In the laboratory, Pr2Au5F21 (P41212) shows a unit cell of a = 8.301 Å, c = 25.885 Å, 15.93 Å³ per atom.